Experimental results

Te2Ir (P-3m1, film, 3 layers, 88 K): Smallest thickness at which local stripe charge order (Ir dimerisation) appears at 88 K in exfoliated IrTe2 on Al2O3; one- and two-layer sheets show no charge order, and all sheets from 1 to 20 layers are metallic by measurement -> value 3 layers